Laboratory data

formula	unit cell (measured)
C8H2Cd3O10 (C2/m, 291 K)	11.71 Å³ per atom